Reported measurements

## Sc (P63/mmc)
Experimental results
Young's modulus: 78 GPa

## Ti0.49Ta0.49V0.02C (Fm-3m)
Experimental results
Young's modulus: 529 GPa

## NbC (Fm-3m)
Experimental results
Young's modulus: 455 GPa

## TiHf4CN4 (Fm-3m)
Experimental results
Young's modulus: 410 GPa

## Ni0.909W0.091 (Fm-3m)
Experimental results
Young's modulus: 231 GPa

## Mg2Si (Fm-3m)
Experimental results
Young's modulus: 110 GPa

## Si3N3.71O0.22 (Fd-3m)
Experimental results
Young's modulus: 584 GPa

## Ta0.8Hf0.2C (Fm-3m)
Experimental results
Young's modulus: 484 GPa